formula, source, bulk modulus [GPa]
"Sb2O3 (Pccn, powder)", lab-measured, 27
"BaCa(CO3)2 (P321, alstonite)", lab-measured, 60
LiH (Fm-3m), lab-measured, 33.7
K1.1Na0.9Mg(CO3)2 (R-3m), lab-measured, 54.9